Bandgap
- NaSnAsS4: 2.17 eV
- CuBiS2: 1.65 eV
- ZnIn2S4 (hexagonal): 2.29 eV
- Pb19As26S58: 1.59 eV
- Al2S3: 4.1 eV
- Ba3Sc0.5In1.5O5Cu2S2: 2.09 eV